The energy gap is 0 eV for UPd₂Sn and 0 eV for UCu₂Si₂.